The valence and conduction bands of trimanganese tellurate are separated by approximately 2.6 eV. The accepted value for the bandgap of tin telluride is approximately 0.18 eV. Potassium hexaiodotellurate (K2TeI6) and cesium telluride have bandgaps of 1.38 and 3.3 eV, respectively.